Laboratory data

composition, source, unit cell
"Sr2Pt2Mg (C2/c, powder)", measured, "a = 10.21 Å, b = 5.98 Å, c = 8.27 Å"
"Cs2WS4 (Pnma, 170 K)", measured, "a = 10.06 Å, b = 7.24 Å, c = 12.77 Å, 33.2 Å³ per atom"
"KVH2I2O9 (Pbca, 293 K)", measured, "a = 7.28 Å, b = 27.43 Å, c = 8.5 Å, 14.1 Å³ per atom"
"B3H9C2N4Cl2 (P-1, 173 K)", measured, 11.3 Å³ per atom
Ba2Mn(BO2)6 (R-3), measured, "a = 7.11 Å, c = 16.95 Å"
"Cu2GeSe3 (Imm2, polycrystal, 295 K)", measured, "a = 11.85 Å, b = 3.95 Å, c = 5.49 Å"
"KFe2S3 (Cmcm, powder)", measured, "a = 9.05 Å, b = 11.01 Å, c = 5.42 Å"
ZrAg (P4/nmm), measured, "a = 3.47 Å, c = 6.6 Å, 19.9 Å³ per atom"
"C6H10N3Cl (C2/c, 273 K)", measured, 10.3 Å³ per atom
Hf0.75Ta0.25C0.97 (Fm-3m), measured, a = 4.59 Å
RbCr4BiO14 (P21/c), measured, 15.7 Å³ per atom
"YH6S2NO9 (P21/c, 296 K)", measured, 10.1 Å³ per atom
"V2CoH4O8 (Pnma, 293 K)", measured, "a = 5.56 Å, b = 10.69 Å, c = 11.85 Å, 11.7 Å³ per atom"
U2Ir2In (P4/mbm), measured, c = 3.58 Å
"GdSF (P4/nmm, 293 K)", measured, "a = 3.83 Å, c = 6.85 Å"
"Gd2SbO2 (I4/mmm, 293 K)", measured, a = 3.89 Å